With a band gap of about 1.47 eV, Tl2TeI6 is a semiconductor.

Another example is caesium triiodide (CsI3), with a band gap of around 1.79 eV.

For Bi4O5I2, the band gap is 2.18 eV.

With a band gap of about 1.73 eV, Cs2TeBr4I2 is a semiconductor.